Eu2MnGe2S6O
Bandgap: 2.34 eV

EuCu2SiS4
Bandgap: 2.36 eV

K2EuSiSe5
Bandgap: 2.0 eV

EuErCuSe3
Bandgap: 1.79 eV

Cu2EuGeS4
Bandgap: 2.32 eV

KEuGeS4
Bandgap: 1.71 eV